Reported measurements

Researchers measured PrN (Fm-3m) and found that its unit cell is a = 5.135 Å, 16.93 Å³ per atom. When BiTe0.67S0.33 (P-3m1) is measured, the unit cell is a = 4.316 Å, c = 23.43 Å. Researchers measured TaGaNi2 (Fm-3m) and found that its unit cell is a = 5.933 Å, 13.05 Å³ per atom. When RbCeO2 (R-3m, powder, alpha-NaFeO2 type delafossite, 300 K) is measured, the unit cell is a = 3.695 Å, c = 19.601 Å. When LaNb0.75Sb0.25O4 (C2/c, 313 K) is measured, the unit cell is b = 11.596 Å. When TmIn3 (Pm-3m) is measured, the unit cell is a = 4.455 Å, 22.10 Å³ per atom. When RuAs2 (Pnnm) is measured, the unit cell is a = 5.41 Å, b = 6.17 Å. Researchers measured La2NCl3 (Ibam, powder) and found that its unit cell is a = 6.922 Å, b = 13.758 Å. When Sr3PbO (Pm-3m) is measured, the unit cell is a = 5.15 Å, 27.32 Å³ per atom. Researchers measured RbMnF4 (P21/c, powder, 9.6 K) and found that its unit cell is b = 7.745 Å. When CdGeP2 (I-42d) is measured, the unit cell is a = 5.741 Å, c = 10.775 Å. When BaU3O14 (Pc) is measured, the unit cell is 17.15 Å³ per atom. When Hf0.10Ti0.90NiSn (F-43m, half-Heusler) is measured, the unit cell is a = 5.959 Å. When Al3V (I4/mmm) is measured, the unit cell is a = 3.78 Å, c = 8.321 Å. Researchers measured Mg3SiO4F2 (Pnma, 296 K) and found that its unit cell is a = 10.268 Å, b = 8.694 Å, c = 4.65 Å, 10.38 Å³ per atom. When Ba2Nd2Ti2Cu2O11 (P4/mmm) is measured, the unit cell is a = 3.913 Å, c = 15.761 Å, 12.70 Å³ per atom. When TaNbVMoW (Im-3m) is measured, the unit cell is a = 3.183 Å. When PbWO4 (I41/a, 290 K) is measured, the unit cell is a = 5.47 Å, c = 12.063 Å, 15.04 Å³ per atom. When Ba3BP3O12 (Ibca) is measured, the unit cell is a = 7.102 Å, b = 14.296 Å, c = 22.211 Å, 14.84 Å³ per atom. Researchers measured H9C4NO (P21/c, 150 K) and found that its unit cell is 8.71 Å³ per atom. When FeAsO4 (Imma, 293 K) is measured, the unit cell is a = 10.768 Å, b = 13.468 Å, c = 6.526 Å, 13.14 Å³ per atom. Researchers measured BaLi2Sn (Pmmn) and found that its unit cell is c = 6.335 Å. When NaYS2 (R-3m, 302 K) is measured, the unit cell is a = 3.96 Å, c = 19.867 Å, 22.49 Å³ per atom. When Ce3Bi4Pd3 (I-43d, cubic Y3Sb4Au3 type) is measured, the unit cell is a = 10.058 Å.